Some typical values of the band gap are 0.61 eV for InAs0.76P0.24 and 2.3 eV for KBiP₂S₆.